For NbCu3Se4, the forbidden gap is 2.14 eV. The forbidden gap of Nb21S8 is 0 eV, as it is metallic.